Holmium manganite possesses a forbidden gap of approximately 1.35 eV. For holmium monobismuthide, the forbidden gap is zero. For CsZnHoTe₃, Eg = 2.12 eV. For Hg₃Zr, the forbidden gap is zero. For Hg0.85Mn0.15Se, Eg = 0.41 eV. Take the forbidden gap of Hg₄BiSe₂Cl₅ to be approximately 2.53 eV.